Er(FeGe)₂ is a metallic conductor, and has no band gap. Fe₂B is a metallic conductor, and has no band gap. For LuFeO₃, the band gap is 2.06 eV. The accepted value for the band gap of FeTe₂ is 0.92 eV. What is the band gap of Y₃Fe₅O₁₂? It is about 2.8 eV. CeFeGe₃ is a metal (Eg = 0 eV).